Some typical values of the energy gap are 2.45 eV for Na2FeH4C5(N2O)3, 6.18 eV for CH4N2O, 2.3 eV for magnesium tin nitride (MgSnN2), 5.0 eV for Si2Al4O4N4, 3.05 eV for Zn0.9Ge0.9Ga0.2N2, 2.8 eV for LaZrO2N, 1.6 eV for Zr3N4 (I-43d), 0 eV for tantalum heminitride (Ta2N), 1.75 eV for Zr2.86N3.52O0.48 and 0.81 eV for C28H20F4N6.